Experimental results

## FeI2 (P-3m1)
Experimental results
Néel temperature: 9.5 K

## SrV2(PO5)2 (Fdd2, by heat capacity, on a polycrystal)
Experimental results
Néel temperature: 1.9 K

## RbMoOPO4Cl (P4/nmm, by heat capacity, on a single crystal)
Experimental results
Néel temperature: 7.8 K

## CrCl3 (R-3, with ferromagnetic order within the layers from about 18 K, from the magnetic susceptibility, on a single crystal)
Experimental results
Néel temperature: 14 K

## La3Ni2O7 (Cmcm, roughly, the onset of a spin-density wave, by nuclear magnetic resonance, on a single crystal)
Experimental results
Néel temperature: 150 K

## USi2Rh2 (I4/mmm, by neutron diffraction, on a polycrystal)
Experimental results
Néel temperature: 137 K

## Ga3Pu (P63/mmc, by magnetic measurements)
Experimental results
Néel temperature: 24 K

## MnO3Sc (P63cm, by magnetic susceptibility, on a polycrystal)
Experimental results
Néel temperature: 130 K

## Co2Si2Yb (I4/mmm, of the Yb moments, by magnetisation measurements, on a single crystal, for Yb)
Experimental results
Néel temperature: 1.75 K

## CuH4Cl2O2 (Pmna, by magnetic susceptibility, on a powder)
Experimental results
Néel temperature: 4.3 K

## NdRhGe (Pnma, of the Nd moments, for Nd)
Experimental results
Néel temperature: 14 K

## O7Ru2Yb2 (Fd-3m, of the Ru moments, by muon spin relaxation, on a powder, for Ru)
Experimental results
Néel temperature: 83.5 K

## NiCl2 (R-3m, by neutron scattering)
Experimental results
Néel temperature: 52.3 K

## HoSi2Ru2 (I4/mmm, of the Ho moments, by magnetic measurements, on a single crystal, for Ho)
Experimental results
Néel temperature: 18.6 K

## NaNiF3 (Pnma)
Experimental results
Néel temperature: 156 K

## CaCo2P2 (I4/mmm, by magnetic susceptibility and neutron diffraction, on a powder)
Experimental results
Néel temperature: 113 K